E_g(CZTSe) = 1.0 eV.

Ti(SnO2)2 possesses an energy gap of approximately 1.5 eV.